Some typical values of the energy gap are 3.9 eV for LiMgP0.83V0.17O4, 0 eV for V3Au, 2.59 eV for Ca5Mg4(VO4)6, 2.66 eV for Sr4V2(Se2O7)3, 2.62 eV for Bi0.6Dy0.4VO4 and 3.12 eV for Ti0.9532V0.0468O2.